Laboratory data

Si (Ia-3): Young's modulus of silicon in the hexagonal-diamond (lonsdaleite-type) phase, polycrystalline. The value is the modulus of the hexagonal phase itself, not a difference from BC8 (Ia-3) silicon | measured | value 152.4 GPa
GeP (C2/m, layered monoclinic): insulator to metal (superconductor) transition, gap closing | measured | value 15 GPa
ZrS2 (P-3m1, powder, 1T trigonal (phase I)): phase I to phase II, hydrostatic | measured | value 5.4 GPa
CuSbS2 (Pnma): Axial modulus of the a axis (6.02 A, in the (001) plane) under hydrostatic pressure up to 10.7 GPa, not biaxial strain. Second-order Birch-Murnaghan fit on the scale of a volume modulus (linear compressibility is 1/(3K)); positive means that a shortens under pressure | measured | value 49 GPa
PbSe (Fm-3m, 298 K): Pressure at which rock-salt PbSe undergoes its first structural phase transition on compression at 298 K, seen as a sharp drop in infrared absorbance | measured | value 5.1 GPa
CaF2 (Fm-3m, powder, 295 K): Pressure at which the transition from cubic fluorite to the orthorhombic cotunnite (Pnma) phase begins on compression at room temperature, in a hydrostatic helium medium | measured | value 7.5 GPa
Cd(GaS2)2 (I-4, 295 K): Pressure above which the tetragonal crystal turns irreversibly into a Raman-inactive phase, probably disordered rocksalt, on first compression | measured | value 15 GPa
CaF2 (Fm-3m, powder): Pressure at which CaF2, already changed from fluorite to cotunnite (Pnma), transforms to the Ni2In-type (P63/mmc) structure on compression with laser heating to about 2000 K; the reverse change on heating at 63 GPa brackets the boundary at 63-79 GPa | measured | value 79 GPa
LaTe (Fm-3m, powder, NaCl type (B1) to CsCl type (B2)): B1 to B2 transition, earlier experiment | measured | value 7 GPa
BeS (F-43m, powder, 295 K): Equilibrium pressure of the reversible first-order transition from zinc-blende to NiAs-type BeS at room temperature (midpoint of the loading and unloading onsets, ±8 GPa; no pressure medium) | measured | value 51 GPa
InCuS2 (I-42d): Hydrostatic pressure at which chalcopyrite CuInS2 undergoes an irreversible first-order structural transition on compression | measured | value 9.6 GPa
InTe (I4/mcm): Approximate pressure at which the linewidths of the A1g and Eg Raman modes of tetragonal InTe show an anomaly on compression, assigned to an isostructural electronic transition | measured | value 3.6 GPa
La2Zr2O7 (Fd-3m, powder): Pressure beyond which the transition from cubic pyrochlore to a disordered, distorted cotunnite-type phase is complete on compression at room temperature | measured | value 37.9 GPa
ThO2 (Fm-3m, 295 K): Lower end of the 20 to 30 GPa pressure range in which ThO2 transforms from fluorite to the cotunnite (Pnma) structure at room temperature | measured | value 20 GPa
Bi2Se3 (R-3m, powder): Zero-pressure bulk modulus B0 = -V dP/dV describing the shrinkage of the rhombohedral cell under hydrostatic pressure up to about 8 GPa, from a third-order Birch-Murnaghan fit with B0' = 5.1, room temperature | measured | value 32.9 GPa
BaTiO3 (Amm2, perovskite, tetragonal to orthorhombic, 0 K): tetragonal-orthorhombic transition pressure extrapolated to Tc = 0 K | measured | value 6 GPa